Some typical values of the bandgap are 1.2 eV for RhAsS, 2.0 eV for CsCuCe2S6, 2.12 eV for Ag2BaGeS4, 4.35 eV for Sr2SiS4, 1.7 eV for RbHfCuS3, 0.6 eV for AgBi3S5, 2.41 eV for Cu0.59Ga0.575Ge0.42S2, 2.4 eV for CuGa3S5, 0 eV for NdS and 1.54 eV for Fe2SiS4.